| Crystal | Forbidden gap (eV) |
|---|---|
| Sr3SbN | 1.15 |
| caesium silver antimony bromide | 1.64 |
| palladium diantimonide | 0 |
| trisodium antimonide | 1.1 |
| CeAuSb2 | 0 |
| La2CuSbS5 | 2.06 |
| PbBi0.4Sb1.6Te4 | 0.16 |
| chromium antimony triselenide | 0.7 |
| silver orthothioantimonite (Ag3SbS3) | 1.8 |
| NiMnSb | 0 |